Laboratory data

Zr3SnC2 (P63/mmc, polycrystal) was studied experimentally, and its unit cell equals a = 3.358 Å, c = 19.876 Å.

Li3Cu2O4 (C2/m) was studied experimentally, and its unit cell equals 9.74 Å³ per atom.

Y2ReB6 (Pbam) was studied experimentally, and its unit cell equals a = 9.175 Å, b = 11.55 Å, c = 3.673 Å, 10.81 Å³ per atom.

ErAg(PSe3)2 (P-31c, powder, 298 K) was studied experimentally, and its unit cell equals a = 6.578 Å, c = 13.41 Å.

LuMn6Ge6 (P6/mmm) was studied experimentally, and its unit cell equals a = 5.2 Å, c = 8.117 Å, 14.62 Å³ per atom.

As measured, LaSrFeO4 (I4/mmm, K2NiF4-type tetragonal, 10 K) is found to have a unit cell of a = 3.871 Å.

Zn0.3Cu0.7Fe2O4 (Fd-3m) was studied experimentally, and its unit cell equals a = 8.39 Å.

Ba2Si3O8 (P21/c, powder) was studied experimentally, and its unit cell equals a = 12.477 Å, b = 4.685 Å, c = 13.943 Å.

As measured, C5H4 (P21/c, 173 K) is found to have a unit cell of 10.22 Å³ per atom.

As measured, TlAg3S2 (Pbcn) is found to have a unit cell of a = 8.16 Å, b = 8.793 Å, c = 7.028 Å, 21.01 Å³ per atom.

As measured, Ba2LuCu3O6 (P4/mmm) is found to have a unit cell of a = 3.84 Å, c = 11.841 Å, 14.55 Å³ per atom.

C10H11ClN2O4 (P1, 118 K) was studied experimentally, and its unit cell equals 9.87 Å³ per atom.